Measured properties

composition & method & Néel temperature [K] \\
\hline
CsEuBr3 (Pnma, by magnetic susceptibility and heat capacity, on a polycrystal) & experiment & 2 \\
CrBiO3 (C2/c) & experiment & 109 \\
Dy2CoGa8 (P4/mmm, of the Dy moments, by magnetic susceptibility, on a single crystal, for Dy) & experiment & 18 \\
Nd2Ir2O7 (Fd-3m, of the Ir moments, for Ir) & experiment & 33 \\
BaV3O8 (P21/m, roughly, by heat capacity, on a polycrystal) & experiment & 5.8 \\
CoF4K2 (I4/mmm, by magnetic measurements) & experiment & 107 \\
ErGaPt (Pnma, by magnetic susceptibility) & experiment & 3.2 \\
BaMn2Bi2 (I4/mmm, by neutron diffraction, on a single crystal) & experiment & 387.2 \\
CoO (Fm-3m, by heat capacity, on a single crystal) & experiment & 289 \\
MnSe (P63mc, by SQUID magnetometry, on a superlattice of 50 nm MnSe and 10 nm CdSe layers) & experiment & 62 \\
GdPdBi (F-43m, from the heat capacity and magnetisation, on a single crystal) & experiment & 13.2 \\
MnS (P63mc, roughly) & experiment & 80 \\
Al3CuNd (I4mm, by magnetisation and heat capacity, on a single crystal) & experiment & 2.45 \\
CeAl3Pd2 (P6/mmm) & experiment & 2.8 \\
NdMn2Si2 (I4/mmm, of the Mn moments, for Mn) & experiment & 380 \\
NdTiO3 (Pnma, roughly, of the Ti moments, for Ti) & experiment & 95 \\
Fe2As (P4/nmm, by differential scanning calorimetry, on a single crystal) & experiment & 353 \\
Mn3Sn (P63/mmc, by neutron powder diffraction, on a polycrystal) & experiment & 430 \\
Mn3PdN (Pm-3m) & experiment & 285 \\
MgVO3 (Cmc21, give or take 0.5, by electron spin resonance and susceptibility) & experiment & 5.2 \\
Cr3H6KO14S2 (R-3m, by neutron diffraction, on a deuterated powder) & experiment & 3.8 \\
LiMnPO4 (Pnma, by neutron diffraction, on a single crystal) & experiment & 33.9 \\
AgCuVO4 (Pnma, roughly, of the Cu moments, by heat capacity, on a polycrystal, for Cu) & experiment & 2.5 \\
NdCoGe3 (I4mm, of the Nd moments, by heat capacity and susceptibility, on a single crystal, for Nd) & experiment & 3.7 \\